{"formula": "Bi2Te3 (R-3m, at 15 K, by spin- and angle-resolved photoemission, on a single crystal)", "source": "measured", "band topology": "strong"}
{"formula": "CeAs (Fm-3m, in the paramagnetic state, at 60 K, by soft x-ray photoemission, on a single crystal)", "source": "measured", "band topology": "trivial"}